Table 3. Band-gap energy of some solids
Material	$E_g$ (eV)
SrPd2Ge2	0
Sr2MnGe2OS6	3.2